Another example is Bi2Te1.6S1.4, with a band gap of about 0.2 eV. What is the band gap of Cd0.9766Zn0.0234Te? It is 1.51 eV. In₂Te₃'s band gap is approximately 1.0 eV. How wide is the band gap in ZnSe0.91Te0.09? It's about 2.42 eV. AuIn₅Te₈ possesses a band gap of approximately 0.77 eV. Consider SiSbTe₃, which has a band gap of about 0.6 eV. Mg₃Pb₃TeP₂O₁₄ has a 4.96 eV band gap. For PbTe, the band gap is approximately 0.31 eV. Cs₂TeI₆ ($E_g$ = 1.5 eV) is a semiconductor. The valence and conduction bands of ZnGa₂Te₄ are separated by approximately 1.35 eV.